MgAl₂S₄
Band-gap energy: 4.14 eV

Al0.25Ga0.25In0.5P
Band-gap energy: 2.25 eV

Am
Band-gap energy: 0 eV

Ar
Band-gap energy: 14.2 eV

As₂O₃
Band-gap energy: 4.0 eV

UAsSe
Band-gap energy: 0 eV

LaPd₂As₂
Band-gap energy: 0 eV

CdGeAs₂
Band-gap energy: 0.53 eV

As0.41P0.59
Band-gap energy: 0.19 eV

In0.99Ga0.01As
Band-gap energy: 0.41 eV